Silver orthothioantimonite's band gap is 1.8 eV. Silver telluride (Eg = 0.06 eV) is a narrow-gap material. For AgIn5Te8 (alloy), the band gap is 0.99 eV. What is the band gap of AgY? It has none, as it is a metal.